Band gap
- Hg3AsS4Cl: 2.41 eV
- Zn0.07Cd0.93S: 2.5 eV
- Sr2ScO3CuS: 3.17 eV
- K3Sm(AsS4)2: 2.2 eV
- Pb7S2Br10: 2.0 eV
- titanium trisulfide: 1.07 eV